| Compound | Gap (eV) |
|---|---|
| calcium chloride (CaCl2) | 10.5 |
| Ba2Ca(BO2)6 | 6.97 |
| CaFeOS | 1.43 |
| Ca2InSbO6 | 4.5 |
| Ca5As2(NH)2 | 2.01 |
| calcium (Ca) | 0 |
| rubidium calcium fluoride | 10.9 |
| calcium difluoride | 12.0 |
| CaAuIn2 | 0 |
| calcium titanate | 3.5 |